Bandgap
- GaP0.2As0.8: 1.65 eV
- Bi2Ga4O9: 2.75 eV
- NdGa2: 0 eV
- GaTe: 1.66 eV
- ZnGa2GeN4: 3.02 eV
- Cu0.88Ga0.815Ge0.17S2: 2.15 eV
- Zn0.9Mn0.1Ga2Se4: 2.34 eV
- Ir2Ga9: 0 eV
- PuCoGa5: 0 eV
- Ag0.5Ga0.5Ge0.5Se2: 1.86 eV